Energy gap
- La2C2I2: 0 eV
- KIO3: 4.02 eV
- AgBr0.75I0.25: 2.45 eV
- RbIO3: 4.0 eV